Ag2GeS3 has a band gap of 1.98 eV.

The band gap in Ag8SiSe6 amounts to approximately 0.97 eV.

It takes 3.72 eV to lift an electron across the band gap of Ag2SeO3.

The band gap of AgInSe2 is 1.23 eV.